SnBi₂S₄ exhibits a bandgap of about 0.54 eV.

BiZn₂VO₆ is known to have a bandgap of 2.4 eV.

What is the bandgap of BiTaO₄? It is 2.7 eV.

Si₃(BiO₃)₄'s bandgap is 4.35 eV.

E_g(Bi₂Te₂S) = 0.22 eV.

It takes approximately 0.95 eV to lift an electron across the bandgap of AgBiSeO.